Reported measurements

When KAlF4 (P4/mbm) is measured, the unit cell is a = 5.042 Å, c = 6.156 Å, 13.04 Å³ per atom.
When CeRh6Si4 (P-6m2) is measured, the unit cell is c = 3.782 Å.
When LiIn (Fd-3m) is measured, the unit cell is a = 6.786 Å.
Researchers measured MoSe2 (P63/mmc, monolayer, hexagonal monolayer, 77 K) and found that its unit cell is a = 3.3 Å.
When CaMnSiHO5 (P212121, 100 K) is measured, the unit cell is a = 5.837 Å, b = 7.211 Å, c = 8.693 Å, 10.16 Å³ per atom.
When V2O3 (R-3c) is measured, the unit cell is a = 4.942 Å, c = 13.99 Å, 9.86 Å³ per atom.
When Ba2ScNbO6 (Fm-3m, powder) is measured, the unit cell is a = 8.234 Å.
Researchers measured HfAl1.12Cu0.88 (P63/mmc, 298 K) and found that its unit cell is a = 5.164 Å.